Yb2CdS4 (Fd-3m) | lab-measured | unit cell a = 11.055 Å
Nb4GaSe8 (F-43m, powder, 300 K) | lab-measured | unit cell a = 10.42 Å
KCr2PbF9 (Pnma, 293 K) | lab-measured | unit cell a = 9.812 Å, b = 5.412 Å, c = 13.93 Å, 14.23 Å³ per atom
BaEr2S4 (Pnma, 100 K) | lab-measured | unit cell a = 12.146 Å, b = 3.988 Å, c = 14.384 Å, 24.88 Å³ per atom
Ti4NiBi2 (I4/mcm) | lab-measured | unit cell c = 4.814 Å
CuH12C6N2O8 (Fdd2, 293 K) | lab-measured | unit cell a = 13.848 Å, b = 16.454 Å, c = 9.107 Å, 8.94 Å³ per atom
C17H12S (C2/c, 93 K) | lab-measured | unit cell 10.10 Å³ per atom
ZrSi2 (Cmcm) | lab-measured | unit cell a = 3.706 Å, b = 14.735 Å, c = 3.672 Å, 16.71 Å³ per atom